Reported measurements

[measured] FeGe2 (I4/mcm, powder, 4.2 K): Ge positional parameter x at 4.2 K with 10% of the Fe randomly replaced by Co (Fe0.9Co0.1Ge2); the value itself, against 0.1538 in undoped FeGe2 in the same study: value = 0.155 fractional coordinate
[measured] MgV2O4 (Fd-3m, powder, the setting, 298 K): Oxygen 32e coordinate (x,x,x) at 25 degC in MgVFeO4, i.e. MgV2O4 with half of the V replaced by Fe, in the setting with V/Fe at 16c (0,0,0) and Mg at 8b; uncertainty 0.0008, against 0.2411(4) in unsubstituted MgV2O4: value = 0.2402 fractional coordinate